Ta3Pb is metallic, so its gap is 0 eV. What is the gap of BTa2? It has none, as it is a metal. LiNb0.3Ta0.7O3 is characterized by a gap of 4.09 eV. What is the gap of Ta4Pd3Te16? It has none, as it is a metal.